Measured properties

GaP (P63mc, nanostructure): Upper bound on the In fraction x in wurtzite InxGa1-xP at which the gap changes, with rising x, from pseudo-direct (Γ8c-Γ9v) to direct (Γ7c-Γ9v); the crossover lies between x = 0.28 and 0.41, each ± 0.04 by measurement -> value 0.41 In fraction x